Laboratory data

| formula | ionisation energy [eV], experimental |
|---|---|
| Si (Fd-3m, (111) face) | 5.2 |
| NiO (Fm-3m, film) | 5.5 |